Cu3DyS3 and DyVO4 have band gaps of 1.6 and 3.72 eV, respectively. The accepted value for the band gap of Ba2DySbO6 is 4.52 eV. DyBi is metallic, so its band gap is 0 eV. CuTaO3 exhibits a band gap of approximately 2.23 eV. Consider BaCu2S2, which has a band gap of 2.3 eV.